Values from experiment

formula	unit cell (measured)
YbAu3 (Pmmn)	a = 4.928 Å, b = 5.98 Å, c = 5.077 Å, 18.70 Å³ per atom
CoC4N6 (Pnnm, 123 K)	a = 5.975 Å, b = 7.043 Å, c = 7.404 Å, 14.16 Å³ per atom
Cu0.5Zn0.5Cr2S4 (Fd-3m)	a = 9.91 Å
CsTi2Cl7 (P2/c)	26.16 Å³ per atom
PrCoC2 (Cc)	c = 7.401 Å
La3Al11 (Immm)	c = 13.142 Å
Cu2MnSnSe4 (I-42m)	c = 11.368 Å
C5H4 (P21/c, 173 K)	10.22 Å³ per atom
C8H7N3O4 (P-1, 296 K)	9.81 Å³ per atom
SbS2NCl6 (Immm)	a = 7.07 Å, b = 7.976 Å, c = 9.299 Å, 26.22 Å³ per atom
Fe8CoNi (Im-3m)	a = 2.871 Å
EuHSO5 (P21/c, 90 K)	11.01 Å³ per atom
CeBN2 (P-1)	12.31 Å³ per atom
SiO2 (P6222)	a = 5.013 Å, c = 5.47 Å, 13.23 Å³ per atom
CsAgTeS3 (P21/c)	a = 7.832 Å, b = 10.803 Å, c = 8.668 Å
Y3Ru (Pnma)	a = 7.325 Å, b = 9.256 Å, c = 6.337 Å
PdF4 (Fdd2, powder, 296 K)	c = 5.84 Å
Eu2SiCl2O3 (I4/m)	a = 11.187 Å, c = 9.526 Å, 18.63 Å³ per atom
Na2BaMn(PO4)2 (P-3m1, trigonal, triangular Mn layers)	a = 5.376 Å, c = 7.1 Å
K2PuCl6 (C2/m)	31.14 Å³ per atom
Ir0.7Cu0.3O2 (P42/mnm)	a = 4.491 Å, c = 3.146 Å
ThCr2B6 (Immm)	a = 3.158 Å, b = 6.591 Å, c = 8.364 Å, 9.67 Å³ per atom
Pr(BO2)3 (C2/c, powder, 300 K)	b = 8.098 Å
Li4Sr3Si2N6 (C2/m, 200 K)	c = 6.22 Å
CaTiSiO5 (P21/c, 300 K)	b = 8.709 Å
MnB2W2 (P4/mbm)	a = 5.786 Å, c = 3.16 Å, 10.58 Å³ per atom
Al0.25In0.75N (P63mc, film)	a = 3.46 Å
C8H8F4O8Zn (P-1, 293 K)	10.02 Å³ per atom
La0.89Y0.11TaO4 (P21/c)	a = 7.634 Å, b = 5.555 Å, c = 7.795 Å
UTeN (P4/nmm)	a = 3.929 Å, c = 7.617 Å, 19.60 Å³ per atom
ReSbOF9 (P21/c)	14.71 Å³ per atom
Zr0.75Ti0.25O2 (P42/nmc)	a = 3.569 Å, c = 5.197 Å